Bi2Te2Se (R-3m, 295 K): Room-temperature frequency of the upper in-plane Raman mode, Eg(2), with all Se replaced by S (x = 1, nominal Bi2Te2S), against 103.5 cm-1 in unsubstituted Bi2Te2Se in the same work; the value is the frequency itself, not the shift by measurement -> value 104.5 cm-1